BaMn2As2 is a semiconductor with a band gap of approximately 0.86 eV. The accepted value for the band gap of RbEr2AsS7 is 2.42 eV.